IrW3 is a metallic conductor, and has no band gap. NaBiMoWO8 is characterized by a band gap of approximately 3.24 eV. La3WO6Cl3 has a 3.84 eV band gap. WP has no band gap: it is a metal. The band gap in Li4WO5 amounts to 4.0 eV. For Bi2Mo0.94W0.06O6, E_g = 2.56 eV.